BaV2SeO8's bandgap is 2.13 eV. K3WO3F3 exhibits a bandgap of 4.3 eV. BiFeWO6 is a semiconductor with a bandgap of around 2.35 eV. Bi2Pd(SeO3)4 has a bandgap of about 2.06 eV.